Consider cadmium gallate (CdGa2O4), which has an energy gap of about 3.5 eV. What is the energy gap of lead(II) selenate (PbSeO4)? It is about 4.3 eV.